Bandgap
- plumbous iodide (PbI2): 2.32 eV
- rubidium hexaiodotellurate: 1.43 eV